Going from Pb₃O₄ to Bi₂O₂(BO₂(OH)), the band gap rises from 2.14 eV to 2.85 eV.

Another example is KBiFe₂O₅, with a band gap of 1.6 eV.

LaHfO₂N exhibits a band gap of 3.35 eV.